Values from experiment

SnSe (Pnma, powder, orthorhombic, Pnma setting) by measurement -> unit cell a = 11.5 Å, b = 4.1 Å, c = 4.4 Å
AsS (P21/c, 293 K) by measurement -> unit cell 24.91 Å³ per atom
LaTe3 (Cmcm, powder) by measurement -> unit cell a = 4.392 Å, b = 26.245 Å, c = 4.417 Å
K3TaO8 (I-42m, powder) by measurement -> unit cell c = 7.893 Å
CrGa2Sb2 (Iba2, powder, orthorhombic Iba2) by measurement -> unit cell a = 11.772 Å, b = 5.964 Å, c = 5.897 Å
PtSn2Nd (Pnma, LuNiSi2 type, orthorhombic, Pnma setting, 300 K) by measurement -> unit cell a = 16.392 Å, b = 4.594 Å, c = 15.08 Å
Er5Pt2In4 (Pbam, polycrystal, 295 K) by measurement -> unit cell a = 7.952 Å, b = 17.945 Å
YNi3Al9 (R32) by measurement -> unit cell a = 7.289 Å, c = 27.43 Å
Na2CdH8S2O12 (P21/c, 298 K) by measurement -> unit cell 10.44 Å³ per atom
Gd3Si2S8Br (C2/c) by measurement -> unit cell a = 15.565 Å, b = 7.508 Å, c = 10.745 Å
Fe2Pb3WO9 (Pm-3m, 300 K) by measurement -> unit cell a = 3.978 Å
BiC3ON9H6 (P21/c, 173 K) by measurement -> unit cell 11.71 Å³ per atom